Pd1.25Te2 has no gap: it is a metal. Mo0.91W0.09Te2 is characterized by a gap of approximately 0.98 eV. Cd0.877Zn0.123Te's gap is 1.58 eV. Co₂Ge₃Te₃ is characterized by a gap of 0.77 eV. Zn₃Ga₂Te₆ is a semiconductor with a gap of about 1.53 eV. For tetraindium tritelluride, E_g = 0.48 eV. Chromium monotelluride has a gap of 0 eV. It is a metal. Mo₆Te₈ has no gap: it is a metal. For Cd0.245Hg0.755Te, E_g = 0.14 eV. MgZn₃Te₄ is a semiconductor with a gap of around 2.4 eV.